{"formula": "Zr(MnGe)6 (P6/mmm, powder): Néel temperature (antiferromagnetic order) of ZrMn6Ge5Ga, with Ga in place of 1 of the 6 Ge atoms (640 K without Ga)", "source": "measured", "value [K]": 545}
{"formula": "CaMn2P2 (P-3m1): Néel temperature of CaMn2P2: first-order transition from the paramagnet to commensurate antiferromagnetic order on cooling", "source": "measured", "value [K]": 69.8}
{"formula": "Nb3Pt (Pm-3n): Superconducting transition temperature of A15 Nb3Pt0.3Au0.7, that is Nb3Pt with 70% of its Pt replaced by Au (the temperature itself, not a shift; fully substituted Nb3Au has 10.5 K in the same source)", "source": "measured", "value [K]": 12.5}
{"formula": "Ca(FeAs)2 (I4/mmm): Temperature, on warming, of the first-order transition from collapsed tetragonal (short c axis) back to tetragonal with 2.7% of the Fe in CaFe2As2 replaced by Ru; it rises with Ru content", "source": "measured", "value [K]": 90}